Ti₄Ir₂O
Band gap: 0 eV

IrSe₂
Band gap: 1.0 eV

CeIr₂B₂
Band gap: 0 eV

Ir
Band gap: 0 eV